The forbidden gap is 0 eV for AlBMo and 3.65 eV for La₂MoO₆.